Cerium orthoniobate (CeNbO4) is characterized by a bandgap of about 3.25 eV.

CeRh3C is a metal, with no bandgap.

Ce3In is a metal (Eg = 0 eV).

The valence and conduction bands of LaCd3P3 are separated by around 0.73 eV.

The conduction band of Li2CdGeSe4 lies 2.5 eV above its valence band.

The bandgap of K2Au4CdS4 is around 2.79 eV.

The bandgap in Eu(CdP)2 amounts to approximately 1.23 eV.

K2Cd3Te4 and Cd0.45Mg0.55Se have bandgaps of 2.26 and 2.82 eV, respectively.

Pb0.1Cd0.9I2 is known to have a bandgap of around 2.96 eV.